Bi2Te2S
Energy gap: 0.22 eV

BiRhO3
Energy gap: 1.3 eV

BiNa
Energy gap: 0 eV

BiCoO3
Energy gap: 1.7 eV

SiBiTe3
Energy gap: 0.25 eV

CuBiSCl2
Energy gap: 1.44 eV